Tl4SiS4 is a semiconductor. Its forbidden gap is about 2.2 eV. TlInTe2 is a semiconductor whose forbidden gap is 0.86 eV. What is the forbidden gap of Tl2SnHgSe4? It is 1.26 eV. For Tl4SiSe4, the forbidden gap is 1.7 eV.